| Compound | $E_g$ (eV) |
|---|---|
| Ho4O4Se3 | 1.34 |
| CuSe2Cl | 1.45 |